Cu1.95Zn1.00Ge0.37Si0.64Se4 has a wider band gap (1.78 eV) than Tl2HgGeSe4 (1.28 eV).